PrCrO3 has a bandgap of approximately 3.2 eV. Consider Cu2WO4, which has a bandgap of approximately 1.97 eV.